For C16H24Cl4CuN2, the band gap is 2.53 eV.

AgCl's band gap is approximately 3.2 eV.